Ce₂O₃ is known to have a band gap of 2.4 eV.

CeIr₅ has a band gap of 0 eV. It is a metal.

Ce₆Si₄S₁₇ is a semiconductor. Its band gap is around 2.56 eV.

Ce₃Al has a band gap of 0 eV. It is a metal.

CeNi₂ has no band gap: it is a metal.

Take the band gap of ZnCd₃O₄ to be approximately 2.8 eV.